Values from experiment

By experiment, one obtains for Ca2FeCoO5 (Pbcm, 293 K) a unit cell of a = 5.367 Å, b = 11.107 Å, c = 14.779 Å, 12.24 Å³ per atom.
Measurements on Tl2S5 (P212121) yield a unit cell of a = 6.538 Å, b = 6.66 Å, c = 16.7 Å, 25.97 Å³ per atom.
By experiment, one obtains for TaTe2 (P-3m1, film, 1 layer) a unit cell of a = 3.7 Å.
By experiment, one obtains for LiON3H2 (P63/mcm) a unit cell of a = 9.24 Å, c = 5.601 Å, 9.86 Å³ per atom.
Measurements on NbTe2 (C2/m, distorted 1T (1T') monoclinic, 300 K) yield a unit cell of a = 19.39 Å, b = 3.642 Å, c = 9.375 Å.
By experiment, one obtains for MnPd2.10Pt2.90P (P4/mmm, anti-CeCoIn5-type tetragonal, 301 K) a unit cell of a = 3.901 Å, c = 6.892 Å.
By experiment, one obtains for DyBi2IO4 (P4/mmm) a unit cell of a = 3.906 Å, c = 9.562 Å, 18.23 Å³ per atom.
By experiment, one obtains for V1.04Te2 (C2/m) a unit cell of a = 18.984 Å, b = 3.595 Å, c = 9.069 Å.
By experiment, one obtains for VSb2NCl14 (P21/c) a unit cell of 26.48 Å³ per atom.
Measurements on KFeF4 (Pmn21) yield a unit cell of a = 7.608 Å, b = 12.272 Å, c = 7.767 Å, 15.11 Å³ per atom.
By experiment, one obtains for SrFe2Se2O (Pmmn, powder, 10 K) a unit cell of a = 3.991 Å.
Measurements on Na2MgC2O6 (R-3) yield a unit cell of a = 4.942 Å, c = 16.406 Å, 10.52 Å³ per atom.
Measurements on Gd2SiO5 (P21/c) yield a unit cell of a = 9.12 Å, b = 7.06 Å, c = 6.73 Å.
By experiment, one obtains for Gd3NbS3O4 (Pna21, 293 K) a unit cell of a = 6.645 Å, b = 14.181 Å, c = 7.587 Å, 16.25 Å³ per atom.
Measurements on EuPd2Si2 (I4/mmm, powder, 300 K) yield a unit cell of a = 4.24 Å, c = 9.863 Å.
By experiment, one obtains for NaCa3C2O7F3 (P32) a unit cell of a = 6.726 Å, c = 15.044 Å, 12.28 Å³ per atom.